Bandgap
- C5H6IN3O2: 2.53 eV
- iron(II) chromite: 2.5 eV
- cerium(IV) oxide (CeO2): 3.2 eV
- YVO3: 1.7 eV